Consider KTiAsO5, which has a band gap of approximately 3.29 eV. As0.41P0.59 is known to have a band gap of around 0.19 eV. Another example is As2O3, with a band gap of approximately 4.0 eV. The conduction band of GaAs0.2Sb0.8 lies 0.68 eV above its valence band.